KSr4B3O9 possesses a bandgap of 3.91 eV.

CuTa2O6 possesses a bandgap of 2.4 eV.

With a bandgap of 1.07 eV, LaOMnAs is a semiconductor.

SbO2 (E_g = 3.26 eV) is a wide-gap material.

LiTa3(Bi2O7)2 has a wider bandgap (3.5 eV) than Dy4O4Se3 (1.32 eV).

NpRh3 has no bandgap: it is a metal.

NpRh2Sn is a metal, with no bandgap.

Np is metallic, so its bandgap is 0 eV.

NpN has no bandgap: it is a metal.